Bandgap
- Li2CdSiS4: 3.76 eV
- LiInSe2: 2.86 eV
- LiBr: 7.6 eV
- Li2O2: 3.0 eV
- LiAsSe2: 1.06 eV
- Li3N: 2.2 eV
- Li2MnSn3S8: 1.28 eV
- Li3VO4: 3.87 eV
- Li3CuO3: 0.88 eV
- BiLi: 0 eV